Experiments find that Bi2SeS2 (Pnma, polycrystal) has a unit cell of a = 11.5 Å, b = 4.03 Å, c = 11.3 Å.
Experiment gives CH3BCl5NSi (P21/m, 100 K) a unit cell of a = 7.1 Å, b = 6.86 Å, c = 8.97 Å.
Experiments find that GaCuSe2 (I-42d, 293 K) has a unit cell of a = 5.62 Å, c = 11.03 Å, 21.8 Å³ per atom.
Experiments find that K2TcF6 (P-3m1, 213 K) has a unit cell of a = 5.8 Å, c = 4.61 Å.
Experiment gives ICl3 (P-1) a unit cell of a = 5.48 Å.
Experiment gives Ce5Sn3 (I4/mcm) a unit cell of a = 12.59 Å, c = 6.17 Å, 30.6 Å³ per atom.
Experiments find that Fe2VAl (Fm-3m) has a unit cell of a = 5.76 Å.
Experiments find that Ho2Si2O7 (P-1) has a unit cell of 11.9 Å³ per atom.
Experiments find that NaNdH2S2O9 (P3121, 296 K) has a unit cell of a = 6.97 Å, c = 12.86 Å, 12.0 Å³ per atom.
Experiments find that PtBi2 (P31m, trigonal layered, noncentrosymmetric P31m) has a unit cell of a = 6.57 Å, c = 6.17 Å.
Experiment gives YMnO3 (P63cm, 180 K) a unit cell of a = 6.13 Å, c = 11.41 Å, 12.4 Å³ per atom.
Experiment gives V1.6Cr0.4GaC (P63/mmc, 295 K) a unit cell of a = 2.93 Å, c = 12.83 Å.
Experiments find that CuH4C4N2Cl2 (C2/m, 295 K) has a unit cell of 11.8 Å³ per atom.
Experiments find that Ba0.7Eu0.3ZrO3 (I4/mcm, 300 K) has a unit cell of a = 5.91 Å, c = 8.33 Å.
Experiments find that ZnH4C4I2N2 (P21/m, 170 K) has a unit cell of 16.8 Å³ per atom.
Experiments find that MnH4N2 (I41/acd) has a unit cell of a = 10.19 Å, c = 20.35 Å, 9.4 Å³ per atom.
Experiments find that C6H5ON2SF3 (Pnma) has a unit cell of a = 17.43 Å, b = 6.95 Å, c = 6.82 Å, 11.5 Å³ per atom.
Experiments find that BaIrP (P213) has a unit cell of a = 6.53 Å.
Experiments find that C6H5O4N3 (P-1, 85 K) has a unit cell of 10.1 Å³ per atom.
Experiment gives C4H5O3F3 (P-1, 100 K) a unit cell of 10.0 Å³ per atom.
Experiments find that Mn0.5Fe0.5NiGe (P63/mmc) has a unit cell of a = 4.07 Å, c = 5.21 Å.
Experiments find that ZrB12 (Fm-3m, 140 K) has a unit cell of a = 7.4 Å, 7.8 Å³ per atom.
Experiment gives C (Fd-3m) a unit cell of a = 3.57 Å, 5.7 Å³ per atom.
Experiments find that MnBr2 (P-3m1, film, 1 layer, 300 K) has a unit cell of a = 3.9 Å.